AgAsSe2
Band gap: 0.9 eV

ThSeO
Band gap: 1.65 eV

Ho4O4Se3
Band gap: 1.34 eV

molybdenum diselenide
Band gap: 1.1 eV

CuGa0.25In0.75Se2
Band gap: 1.13 eV

KCu4Se3
Band gap: 0 eV